LaBS3
Band gap: 3.18 eV

Cs2HgGe3S8
Band gap: 3.27 eV

NaInS2
Band gap: 2.3 eV

antimony sulfobromide
Band gap: 2.22 eV

silver gallium disulfide
Band gap: 2.7 eV

mercury(II) sulfate (HgSO4)
Band gap: 4.13 eV

SnS0.8Se1.2
Band gap: 1.53 eV

CsSbS6
Band gap: 2.25 eV

LaOCuS
Band gap: 3.1 eV

Sn4Se3S
Band gap: 0.94 eV